| Compound | Band gap (eV) |
|---|---|
| Ba5(BO3)3F | 5.3 |
| RbZn2BO3Cl2 | 6.26 |
| Ba5Ta4O15 | 3.9 |
| Ag2Nb4O11 | 3.1 |